Cu0.59Ga0.575Ge0.42S2's band gap is 2.41 eV. With a band gap of 2.3 eV, Tl2GeS3 is a semiconductor.